Reported measurements

La0.9Sr0.1GaO3 (Pnma) by measurement -> unit cell b = 7.77 Å
C11H7N (P21, 100 K) by measurement -> unit cell 10.20 Å³ per atom
Sr3V2O8 (R-3m) by measurement -> unit cell a = 5.621 Å, c = 20.1 Å, 14.10 Å³ per atom
Gd0.6Y0.4PtMg (P-62m) by measurement -> unit cell a = 7.351 Å, c = 4.083 Å
LaTaO4 (Pbca) by measurement -> unit cell a = 7.464 Å, b = 7.829 Å, c = 11.218 Å, 13.66 Å³ per atom
H11C6NO2 (Pccn, 297 K) by measurement -> unit cell a = 5.148 Å, b = 15.998 Å, c = 8.821 Å, 9.08 Å³ per atom
C4H6FO6Tb (C2/m, 293 K) by measurement -> unit cell 10.01 Å³ per atom
VPt (P4/mmm) by measurement -> unit cell a = 2.694 Å, c = 3.88 Å, 14.08 Å³ per atom
CePt (Cmcm) by measurement -> unit cell a = 3.884 Å, b = 10.845 Å, c = 4.516 Å, 23.78 Å³ per atom
ErSi1.67 (P6/mmm, 295 K) by measurement -> unit cell a = 3.798 Å, c = 4.088 Å
SrP2H4O4 (C2/c, 293 K) by measurement -> unit cell 12.49 Å³ per atom
HgAgF4 (I4/mcm, powder) by measurement -> unit cell c = 10.92 Å